LaNiAsO is metallic, so its band gap is 0 eV.

The band gap in BaNb2P2O11 amounts to 3.55 eV.

In2Ge2O7 is a wide-gap material whose band gap is 4.43 eV.

CaMnO3 is characterized by a band gap of 1.55 eV.

How wide is the band gap in BaGeOS2? It's 4.43 eV.

Another example is SbNbO4, with a band gap of 3.1 eV.

For PbHg3Ti4O12, the band gap is around 2.12 eV.

YInO3 ($E_g$ = 3.8 eV) is a wide-gap material.

With a band gap of approximately 3.44 eV, CaMnGe2O6 is a wide-gap material.

How wide is the band gap in LiLaMgWO6? It's approximately 3.7 eV.